Reported measurements

Researchers measured Bi(SbTe2)3 (R-3m) and found that its Young's modulus is 52 GPa.

Researchers measured Zr2.025Ni2Sn0.975 (P42/mnm, 99.1% dense, 295 K) and found that its Young's modulus is 186 GPa.